Bandgap
- CeNiSi2: 0 eV
- Yb2Ni12As7: 0 eV
- YbNiSn: 0 eV
- SrNi2P2: 0 eV